Experimental results

[measured] FeSi (P213, against α-iron, by Mössbauer spectroscopy, for Fe): isomer shift = 0.282 mm/s